Gd2SeO2 is a wide-gap material with a bandgap of 3.6 eV.

Gd2SiO5 is an insulator whose bandgap is 5.95 eV.

Y4Ti(SeO)4 is a narrow-gap material with a bandgap of 0.32 eV.

Eg(ThSO) = 2.22 eV.